formula, source, highest zone-centre phonon [cm⁻¹]
"MnO (Fm-3m, rock salt, paramagnetic, 300 K)", experimental, 262.1
"CuReO4 (I41cd, 295 K)", experimental, 955